The forbidden gap is 8.0 eV in KClO₃, against 1.8 eV in InSb₂S₄Cl.